Re2Y is metallic, so its band gap is 0 eV.

YNi5 has no band gap: it is a metal.

BiYWO6 (E_g = 2.71 eV) is a semiconductor.

YNiBC is a metal (E_g = 0 eV).

Take the band gap of yttrium nitride to be around 1.5 eV.

Yttrium palladium bismuthide (YPdBi) is a narrow-gap material whose band gap is approximately 0.1 eV.

E_g(YNMO (Y2NiMnO6)) = 1.68 eV.

For yttrium disilicide (YSi2), the band gap is zero.

What is the band gap of Os2Y? It has none, as it is a metal.

With a band gap of 4.6 eV, barium yttrium tantalate (Ba2YTaO6) is a wide-gap material.